What is the bandgap of europium(II) hydride? It is 1.85 eV. EuRu₄Sb₁₂ is a metal, with no bandgap. The bandgap of Be₁₃Eu is 0 eV, as it is metallic. The valence and conduction bands of trieuropium tetrasulfide are separated by about 1.7 eV. EuCo₂P₂ is a metal (E_g = 0 eV). The bandgap in Cu₂EuGeS₄ amounts to 2.32 eV.